Lead bismuth niobate (PbBi₂Nb₂O₉) is a semiconductor with a band gap of approximately 2.88 eV. Pb3.0SBr1.2I2.8 exhibits a band gap of about 2.26 eV.